The valence and conduction bands of SnPbO3 are separated by approximately 2.8 eV.

What is the band gap of CsPbBr1.2Cl1.8? It is around 2.65 eV.

The band gap in Pb0.97Sn0.03Se amounts to 0.24 eV.

The band gap of Pb is 0 eV, as it is metallic.